For CeRu2Si2, the bandgap is zero. LuPd2Si2 is a metallic conductor, and has no bandgap.